Laboratory data

TbHTe (P-6m2) by measurement -> unit cell c = 4.16 Å